PbCrO₄ is a semiconductor with a band gap of 2.3 eV. Pb₉Sb₂₂S₄₂ possesses a band gap of 1.48 eV.